AuSn2
Forbidden gap: 0 eV

AuMn
Forbidden gap: 0 eV

Au5Ba
Forbidden gap: 0 eV

K2Au4CdS4
Forbidden gap: 2.79 eV

Ta7Fe3B8
Forbidden gap: 0 eV

CaB6
Forbidden gap: 1.0 eV